CeCo9Si4 is a metal, with no forbidden gap. CoU6 is a metal, with no forbidden gap. What is the forbidden gap of CoLu3? It has none, as it is a metal. CoTiO3 has a forbidden gap of 2.25 eV.